Q: What unit cell has been measured for C5H5O2 (P-1, 133 K)?
A: 9.59 Å³ per atom.

Task: give the experimental result for ErAl20Cr2 (Fd-3m).
Answer: unit cell a = 14.497 Å, 16.56 Å³ per atom

Task: give the experimental result for Zr4V5Al3 (P63/mmc, 295 K).
Answer: unit cell a = 5.29 Å, c = 8.665 Å

Q: What unit cell has been measured for MnH7C2NCl2O2 (C2/c, 293 K)?
A: 11.58 Å³ per atom.

Task: give the experimental result for Mn3WO6 (R-3).
Answer: unit cell a = 8.893 Å, c = 10.478 Å, 11.96 Å³ per atom

Q: What unit cell has been measured for Ba3Sc0.5In1.5Cu2S2O5 (I4/mmm)?
A: c = 27.401 Å.

Q: What unit cell has been measured for KCrP2S7 (C2)?
A: a = 8.515 Å, b = 9.585 Å, c = 6.305 Å.

Task: give the experimental result for Mn3.06Sn0.94 (P63/mmc, 300 K).
Answer: unit cell a = 5.662 Å, c = 4.529 Å